Laboratory data

compound, source, work function [eV]
Ca2N (R-3m), measured, 3.5
"P (Cmce, orthorhombic black phosphorus)", measured, 4.11
"Ag (Fm-3m, surface, fcc polycrystalline)", measured, 4.4
"BiTeCl (P63mc, surface, (001) face, 300 K)", measured, 6.2